LiMo₆Se₈ has a band gap of 0 eV. It is a metal. For lithium iridate, the band gap is approximately 0.34 eV. What is the band gap of lithium lutetium fluoride? It is about 11.0 eV. E_g(LiCdP) = 1.3 eV. Lithium aluminum diselenide (LiAlSe₂) is a wide-gap material with a band gap of 3.6 eV. Take the band gap of CsLi0.2W1.8O6 to be 3.5 eV.